Experimental results

By experiment, one obtains for Pr2B5H7C4O14 (Cc, 293 K) a unit cell of 11.1 Å³ per atom.
Measurements on C6H14F4GeS2 (P21/c, 120 K) yield a unit cell of c = 11.94 Å.
By experiment, one obtains for ScPO4 (I41/amd, powder, xenotime (zircon-type) tetragonal, 300 K) a unit cell of a = 6.57 Å, c = 5.79 Å.
Measurements on CaAgP (P-62m, powder, hexagonal ordered-Fe2P type, 300 K) yield a unit cell of a = 7.04 Å, c = 4.16 Å.
Measurements on C4H9PO3NF (P212121, 298 K) yield a unit cell of a = 6.79 Å, b = 8.72 Å, c = 11.06 Å, 8.6 Å³ per atom.
By experiment, one obtains for Y2PtGe3 (P6/mmm) a unit cell of a = 4.2 Å, c = 3.99 Å.
By experiment, one obtains for SrMo0.95Co0.05O4 (I41/a) a unit cell of a = 5.38 Å, c = 12.03 Å.
Measurements on CH6O4N6 (P-1) yield a unit cell of 9.7 Å³ per atom.
By experiment, one obtains for Ca2B5Os3 (C2) a unit cell of 14.1 Å³ per atom.
By experiment, one obtains for C31H17N9 (P21/c, 293 K) a unit cell of a = 13.09 Å, b = 25.34 Å, c = 7.84 Å.
By experiment, one obtains for Re0.79Fe0.21 (P63/mmc) a unit cell of a = 2.72 Å, c = 4.38 Å.
By experiment, one obtains for Cu2ClO3 (P21/c) a unit cell of 15.7 Å³ per atom.
Measurements on Na2Cu2Si4H4O13 (P-1, 293 K) yield a unit cell of 10.8 Å³ per atom.
Measurements on C10H9I3N2 (P-1, 100 K) yield a unit cell of 14.0 Å³ per atom.
Measurements on NdCuGe (P6/mmm) yield a unit cell of a = 4.28 Å, c = 3.88 Å.
By experiment, one obtains for EuGa3Cu (I4mm, 293 K) a unit cell of a = 4.26 Å, c = 10.69 Å, 19.4 Å³ per atom.